Rubidium metavanadate (RbVO3) has a band gap of 3.1 eV.

Sodium bismuthate(V) is characterized by a band gap of 2.6 eV.